Take the band gap of Li2BaGeS4 to be approximately 3.66 eV. For lithium peroxide (Li2O2), $E_g$ = 3.0 eV. Lithium iridate is characterized by a band gap of 0.34 eV. Li2CdSiS4 is a wide-gap material with a band gap of 3.76 eV.